The band gap is 1.63 eV for Ba2GaSe4, 1.98 eV for BaHgSnSe4, 1.69 eV for In1.6Ga0.4HgSe4, 2.22 eV for Rb3AuP2Se8, 2.19 eV for Ga0.8In1.2Se3 and 1.6 eV for Tl4GeSe4.